NpBe₁₃ is a metal ($E_g$ = 0 eV). NpPt₃ has no bandgap: it is a metal. HoNi0.92Sb is characterized by a bandgap of 0.15 eV. NiS is a narrow-gap material whose bandgap is approximately 0.15 eV.